Some typical values of the gap are 0 eV for ScV6Sn6, 3.6 eV for Sr2CaWO6, 0 eV for C2ReW and 1.2 eV for lanthanum tungsten nitride (LaWN3).